osmium diboride (OsB2)
Band gap: 0 eV

LuOs3B2
Band gap: 0 eV

osmium sesquisilicide (Os2Si3)
Band gap: 2.3 eV

OsW
Band gap: 0 eV